Cu0.665Ga0.635Ge0.36S2
Energy gap: 2.28 eV

CeRhGe3
Energy gap: 0 eV